Reported measurements

Q: What unit cell has been measured for Fe2.83O4 (Fd-3m)?
A: a = 8.381 Å.

Task: give the experimental result for CsSbWO6 (Fd-3m).
Answer: unit cell a = 10.287 Å

Task: give the experimental result for Ni50Mn35In15 (Pm-3m, cubic B2 (CsCl type) austenite, Mn/In disordered, 300 K).
Answer: unit cell a = 3.02 Å

Q: What unit cell has been measured for HfCu4.22Ag0.78 (F-43m)?
A: a = 6.913 Å.